Fe₅SiB₂
Bandgap: 0 eV

FeAsSe
Bandgap: 0.6 eV

EuCu₃Fe₄O₁₂
Bandgap: 0.12 eV

iron thiosilicate
Bandgap: 1.54 eV

FeNb₄Se₈
Bandgap: 0 eV

iron(III) titanate (Fe₂TiO₅)
Bandgap: 2.2 eV

ZFO
Bandgap: 1.9 eV

RbFe₂As₂
Bandgap: 0 eV

FeGeU
Bandgap: 0 eV

CaKFe₄As₄
Bandgap: 0 eV